Table 5. Gap of some solids
Material	$E_g$ (eV)
LaNi2Ge2	0
YbNi2Ge2	0
Na2MnGe2Se6	1.93
CeRhGe3	0
Cs2ZnGe3Te8	1.07
GeNb2	0